With a bandgap of approximately 1.6 eV, LaErS₃ is a semiconductor. CdAlInS₄'s bandgap is approximately 3.2 eV. Consider CsInSn₂S₆, which has a bandgap of 2.47 eV. Ba₂Cd₂Cu₂S₅'s bandgap is 2.21 eV. CeSF is known to have a bandgap of about 2.08 eV. Cu₂S (chalcocite) exhibits a bandgap of approximately 1.2 eV.